La₂TiZnO₆ is a wide-gap material whose band gap is 3.9 eV. TiNi₂Sn is a metal ($E_g$ = 0 eV).